Bandgap
- HfS0.4Se1.6: 1.35 eV
- BaHfN2: 2.17 eV
- Hf0.3Ti0.7Se2: 0.1 eV
- Cd0.277Hg0.723Te: 0.2 eV
- Hg2Nb2O7: 1.8 eV
- In1.2Ga0.8HgSe4: 1.79 eV
- Hg7InS6Cl5: 2.54 eV
- HgCl2: 4.4 eV
- Hg3Se2Cl2: 3.2 eV
- RbHgSbSe3: 1.75 eV